Laboratory data

AgI (P63mc): Approximate solubility limit of Br on the I sites of wurtzite (B4) AgI, as mole percent of AgBr taken into solid solution | measured | value 10 mol% AgBr